It takes 3.1 eV to lift an electron across the band gap of Li₂SrSnS₄.

ZnS possesses a band gap of about 3.67 eV.

What is the band gap of KEuGeS₄? It is 1.71 eV.

Mn0.5Cd0.5S has a wider band gap (2.24 eV) than CuInS0.8Se1.2 (1.09 eV).

Tl₂Ge₂S₅ exhibits a band gap of 2.6 eV.

HgBi₂S₄ exhibits a band gap of approximately 1.41 eV.

K₂Sn₂S₈ ($E_g$ = 2.16 eV) is a semiconductor.

Another example is Ag₂SrGeS₄, with a band gap of approximately 1.73 eV.

The conduction band of GeS lies about 1.65 eV above its valence band.